Table 2. Bandgap of some solids
Material	E_g (eV)
RuAsS	1.2
Ga0.25Al0.75As	2.0
cadmium germanium diarsenide (CdGeAs2)	0.53
Rb7NbAs4	1.8